Energy gap
- strontium yttrium tantalate (Sr2YTaO6): 4.7 eV
- GeTa3: 0 eV
- copper tantalum nitride (CuTaN2): 1.5 eV
- La3TaO7: 4.6 eV
- Sr5Ta4O15: 4.75 eV
- tantalum digermanide (TaGe2): 0 eV